Band-gap energy
- CaSiN₂ (orthorhombic): 4.16 eV
- SiSbTe₃: 0.6 eV
- OsSi₂: 1.4 eV
- CrSi: 0 eV
- TiSiRu₂: 0.24 eV
- CeNi₂Si₂: 0 eV
- Ce₂Rh₃Si₅: 0 eV
- ThSi₂: 0 eV
- Ce₃I(SiS₄)₂: 2.92 eV
- ZrSiO₄: 6.5 eV